NaCl (Eg = 8.7 eV) is an insulator. Another example is NaRhO2, with a band gap of 1.8 eV.